Measured properties

Task: give the experimental result for Sb (Fm-3m).
Answer: unit cell a = 4.61 Å, 24.5 Å³ per atom

Task: give the experimental result for RbNa7(CoO3)2 (C2/m).
Answer: unit cell a = 10.85 Å, b = 4.38 Å, c = 10.72 Å

Task: give the experimental result for NaLi3GeO4 (I41/a, 293 K).
Answer: unit cell a = 11.07 Å, c = 12.81 Å, 10.9 Å³ per atom

Q: What unit cell has been measured for K2SrNb6Cl18 (R-3, 273 K)?
A: a = 9.3 Å, c = 25.94 Å, 24.0 Å³ per atom.